By experiment, one obtains for BiGaTeO6 (P312) a unit cell of a = 5.107 Å, c = 4.932 Å.
Measurements on Ti6Sn5 (Immm) yield a unit cell of a = 5.735 Å, b = 9.144 Å, c = 16.93 Å, 20.18 Å³ per atom.
By experiment, one obtains for HfAl2 (P63/mmc, powder) a unit cell of a = 5.241 Å, c = 8.674 Å.
Measurements on Sb0.6Bi0.4SI (Pnma, 300 K) yield a unit cell of a = 8.525 Å, b = 4.124 Å, c = 10.22 Å.
By experiment, one obtains for BaMnO3 (R-3m, ceramic, 15R rhombohedral perovskite polytype, 300 K) a unit cell of c = 35.326 Å.
By experiment, one obtains for C10H6Br4Cl2HgN2 (P-4b2, 293 K) a unit cell of a = 14.147 Å, c = 3.887 Å.
Measurements on C9H11AlN2 (C2/m, 100 K) yield a unit cell of 9.94 Å³ per atom.
By experiment, one obtains for ScH5CPO4F (P212121, 93 K) a unit cell of a = 7.532 Å, b = 8.081 Å, c = 8.721 Å, 10.21 Å³ per atom.
By experiment, one obtains for Mg3TiNi2 (Fd-3m) a unit cell of a = 11.618 Å.
By experiment, one obtains for HoZnPO (R-3m) a unit cell of a = 3.882 Å.
By experiment, one obtains for ZnH10C5S2N4O4 (P21/c, 293 K) a unit cell of 10.88 Å³ per atom.
By experiment, one obtains for DyAl7Au3 (R-3c) a unit cell of a = 8.031 Å, c = 20.952 Å, 17.73 Å³ per atom.
By experiment, one obtains for Ho2RhIn8 (P4/mmm, 1.6 K) a unit cell of a = 4.565 Å, c = 11.953 Å.
Measurements on HfH16C6S2N2Cl6 (P21/c, 295 K) yield a unit cell of 14.17 Å³ per atom.
By experiment, one obtains for C5H4N3 (P21, 172 K) a unit cell of 10.59 Å³ per atom.
By experiment, one obtains for W0.99Nb0.01Se2 (P63/mmc) a unit cell of a = 3.288 Å, c = 12.97 Å.
By experiment, one obtains for Tb2TeO2 (I4/mmm, powder) a unit cell of a = 3.937 Å, c = 12.451 Å.
Measurements on Ba0.93La0.07SnO3 (Pm-3m, film) yield a unit cell of a = 4.122 Å.
Measurements on CdTe0.9Se0.1 (F-43m, 298 K) yield a unit cell of a = 6.441 Å.
Measurements on MnB4 (C2/m) yield a unit cell of 7.33 Å³ per atom.
By experiment, one obtains for LiI (Fm-3m, 300 K) a unit cell of a = 6.012 Å.
By experiment, one obtains for RbAu (Pm-3m) a unit cell of a = 4.107 Å, 34.64 Å³ per atom.
By experiment, one obtains for Ba3Nb6Si4O26 (P-62m) a unit cell of a = 9 Å, c = 7.89 Å, 14.19 Å³ per atom.
By experiment, one obtains for GdAl9Ni3 (R32) a unit cell of a = 7.301 Å, c = 27.478 Å, 16.26 Å³ per atom.